BaPd(SeO3)2 exhibits a band gap of around 2.15 eV.

Ge2Pd2Yb is a metal (Eg = 0 eV).

For Pd2ZrIn, the band gap is zero.

For palladium diphosphide, the band gap is around 0.65 eV.

LuPd3 has no band gap: it is a metal.

Palladium monoantimonide is metallic, so its band gap is 0 eV.